Laboratory data

composition, source, unit cell
"TbNi2B2C (I4/mmm, 295 K)", lab-measured, "a = 3.554 Å, c = 10.435 Å"
"Mn2Sb3ClO6 (P2/c, 293 K)", lab-measured, 16.91 Å³ per atom
"C9H4Cl6O4 (P21, 173 K)", lab-measured, 15.02 Å³ per atom
YZnPO (R-3m), lab-measured, a = 3.883 Å
"GdAgAs2 (Pnma, powder)", lab-measured, b = 3.958 Å
SmCoSi (P4/nmm), lab-measured, "a = 4.01 Å, c = 6.776 Å"
"BaSm2CuO5 (P4/mbm, powder, 295 K)", lab-measured, "a = 6.636 Å, c = 5.799 Å"
CuO (C2/c), lab-measured, 10.11 Å³ per atom